The valence and conduction bands of Nb₃O₇F are separated by 3.39 eV.

The accepted value for the band gap of BaLa₂ZnO₅ is approximately 4.7 eV.

Another example is CdSnO₃, with a band gap of around 3.0 eV.

CoTeO₄ is a semiconductor. Its band gap is about 2.42 eV.

What is the band gap of NdHfO₂N? It is approximately 3.4 eV.

What is the band gap of WO₂Cl₂? It is about 2.8 eV.

Consider Ti0.9688V0.0312O2, which has a band gap of around 3.22 eV.

KBa₂Ta₃O₁₀ is characterized by a band gap of approximately 3.5 eV.

How wide is the band gap in Ag₂GeO₃? It's 1.8 eV.

With a band gap of around 2.12 eV, Fe₂TiO₄ is a semiconductor.